Zn2BHO4 has a 5.33 eV bandgap.

What is the bandgap of MoB? It has none, as it is a metal.

B (β-rhombohedral) is a semiconductor with a bandgap of around 1.56 eV.

UB4 is a metallic conductor, and has no bandgap.

Li2B4O7 (Eg = 10.1 eV) is an insulator.

What is the bandgap of Y3Os8B6? It has none, as it is a metal.